| Material | Gap (eV) |
|---|---|
| Sr(ZnGe)2 | 0 |
| Pb0.6Ge0.4Se | 0.4 |
| Ag4Ge | 0 |
| Ge2Zr | 0 |
| Cs4GeP4Se12 | 2.0 |
| CuInGeSe4 | 1.26 |
| Y3Pt4Ge13 | 0 |
| FeGe | 0 |
| Cs2ZnGe3Te8 | 1.07 |
| CuSm3GeS7 | 2.29 |